Values from experiment

formula, source, Néel temperature [K]
"EuNi2As2 (I4/mmm, of the Eu moments, by neutron diffraction, on a single crystal, for Eu)", lab-measured, 15
"NdTiGe (P4/nmm, of the Nd moments, by magnetic susceptibility, for Nd)", lab-measured, 150
"O6RhSr4 (R-3c, give or take 0.5, by neutron diffraction, on a polycrystal)", lab-measured, 7.4
"Eu2Ir2O7 (Fd-3m, of the Ir moments, by muon spin rotation, for Ir)", lab-measured, 120